- Ni (Fm-3m, polycrystal): V content at which the ferromagnetic Curie temperature of Ni, falling linearly from 630 K with added V, extrapolates to zero (approximate): value (lab-measured) 11 at.% V